Ba2FeSbS5 (Pnma, powder, orthorhombic Pnma, 300 K) by measurement -> unit cell a = 12.086 Å, b = 8.834 Å, c = 8.891 Å
C9F8 (P-1, 293 K) by measurement -> unit cell 13.07 Å³ per atom
Ca5Au3 (I4/mcm) by measurement -> unit cell a = 7.867 Å, c = 14.39 Å, 27.83 Å³ per atom
La0.96Sr0.04GaO3 (Pnma) by measurement -> unit cell c = 5.525 Å
C8H9N3S (P21, 113 K) by measurement -> unit cell 9.56 Å³ per atom
AlF3 (P4/nmm) by measurement -> unit cell a = 10.184 Å, c = 7.174 Å, 11.63 Å³ per atom
LaPO4 (P21/c) by measurement -> unit cell 12.74 Å³ per atom
AlV1.92Mn0.08C (P63/mmc) by measurement -> unit cell a = 2.914 Å, c = 13.134 Å
Co0.4Zn0.6Fe2O4 (Fd-3m) by measurement -> unit cell a = 8.422 Å
C8H18N4O6 (P21/c, 200 K) by measurement -> unit cell a = 7.794 Å, b = 6.448 Å, c = 13.655 Å
CuAs2O4 (P42/mbc, tetragonal trippkeite (schafarzikite type)) by measurement -> unit cell a = 8.592 Å, c = 5.573 Å
PbI2 (R-3m) by measurement -> unit cell a = 4.557 Å, c = 20.937 Å, 41.84 Å³ per atom
VO2 (P42/mnm) by measurement -> unit cell a = 4.517 Å, c = 2.872 Å, 9.77 Å³ per atom
LuRu3C (Pm-3m, powder) by measurement -> unit cell a = 4.106 Å
ZrBi (Cmcm, 293 K) by measurement -> unit cell a = 3.858 Å, b = 10.77 Å, c = 14.325 Å, 24.80 Å³ per atom
Tb2InGe2 (P4/mbm, 120 K) by measurement -> unit cell a = 7.32 Å, c = 4.2 Å, 22.50 Å³ per atom
NdCo2P2 (I4/mmm, powder, 2 K) by measurement -> unit cell a = 3.893 Å, c = 9.628 Å
H9RhN3Cl3 (P21/m, 300 K) by measurement -> unit cell 11.19 Å³ per atom
Bi1.24Sb0.76Te1.26Se1.74 (R-3m, rhombohedral tetradymite-type, 295 K) by measurement -> unit cell a = 4.168 Å, c = 29.515 Å
Fe2.97GeTe2 (P63/mmc, 295 K) by measurement -> unit cell a = 4.024 Å, c = 16.329 Å
LiAgIn2GeS6 (Cc, 293 K) by measurement -> unit cell a = 12.157 Å, b = 7.253 Å, c = 12.176 Å
Ti3O5 (C2/m, powder, lambda, monoclinic, 300 K) by measurement -> unit cell a = 9.831 Å, b = 3.788 Å, c = 9.97 Å
C2SNOF (Pca21) by measurement -> unit cell a = 14.784 Å, b = 3.925 Å, c = 13.918 Å, 16.83 Å³ per atom
NdCu3Ru4O12 (Im-3, powder, 295 K) by measurement -> unit cell a = 7.457 Å
LuAg4 (I4/m) by measurement -> unit cell a = 6.67 Å, c = 4.158 Å, 18.50 Å³ per atom
Ag3SbS3 (R3c) by measurement -> unit cell a = 11.04 Å, c = 8.72 Å, 21.91 Å³ per atom
Cs3In2Cl9 (R-3c) by measurement -> unit cell a = 12.73 Å, c = 18.24 Å, 30.47 Å³ per atom
Pb0.976Cd0.024Te (Fm-3m) by measurement -> unit cell a = 6.452 Å
Tb5C2Br9 (P21/c, 293 K) by measurement -> unit cell 28.65 Å³ per atom
TlMnF3 (Pm-3m, powder) by measurement -> unit cell a = 4.248 Å
CeC2 (I4/mmm) by measurement -> unit cell a = 3.875 Å, c = 6.477 Å, 16.21 Å³ per atom
LiMn1.5Ni0.5O4 (Fd-3m, powder, disordered cubic spinel, 300 K) by measurement -> unit cell a = 8.174 Å